- Zr3AlC2 (P63/mmc): unit cell (measured) a = 3.333 Å, c = 19.951 Å
- Sn0.5Pb0.5S (Pnma, orthorhombic layered (SnS type)): unit cell (measured) a = 11.48 Å
- Tl4SnS4 (P21/c, 293 K): unit cell (measured) 28.52 Å³ per atom
- Cs3Re3S4I4 (Fm-3m): unit cell (measured) a = 15.842 Å, 35.50 Å³ per atom
- TlFeO3 (Pnma): unit cell (measured) a = 5.447 Å, b = 7.793 Å, c = 5.317 Å, 11.28 Å³ per atom
- LiBeP (P4/nmm): unit cell (measured) a = 3.617 Å, c = 6.032 Å
- Na6Mg2C4SO16 (Fd-3, 298 K): unit cell (measured) a = 13.904 Å, 11.59 Å³ per atom
- LaPd2B2C (I4/mmm, polycrystal): unit cell (measured) a = 3.95 Å, c = 10.24 Å
- NiH24C2S2N6O14 (P21/c): unit cell (measured) 9.32 Å³ per atom
- Ca2AsI (R-3m): unit cell (measured) c = 22.29 Å
- FeH14SO11 (P21/c): unit cell (measured) 9.01 Å³ per atom
- C16H4F10N4 (P-1, 100 K): unit cell (measured) a = 4.881 Å, b = 7.116 Å, c = 10.683 Å